Values from experiment

compound & method & Vickers hardness [GPa] \\
\hline
Ag3AsS3 (R3c, load 0.245 N) & experiment & 0.69 \\
Mn3O4 (I41/amd, load 0.98 N) & experiment & 5.5 \\
HfW2 (Fd-3m, polycrystal, load 98.07 N) & experiment & 9.5 \\
Pt0.942Ti0.058 (Fm-3m, load 9.81 N) & experiment & 1.6 \\
Ti2GeC (P63/mmc, load 98 N) & experiment & 5.5 \\
YB12 (Fm-3m, polycrystal, load 0.49 N) & experiment & 41 \\
Cr7C3 (Pnma) & experiment & 21 \\
MgSiN2Yb0.02O0.03 (Pna21, 98% dense, load 9.81 N) & experiment & 18 \\
As4S5 (P21/m, load 0.078 N) & experiment & 0.7 \\
Zr0.818Y0.182O1.909 (Fm-3m, load 4.9 N) & experiment & 14 \\
La2Sn2O7 (Fd-3m, polycrystal) & experiment & 11 \\
B1.1Rh (P63/mmc, load 0.49 N) & experiment & 23 \\
Al2O3 (R-3c) & experiment & 18 \\
Zr2SnC (P63/mmc) & experiment & 3.9 \\
Cu2O (Pn-3m) & experiment & 2 \\
EuSmCuS3 (Pnma, polycrystal, load 0.196 N) & experiment & 2.4 \\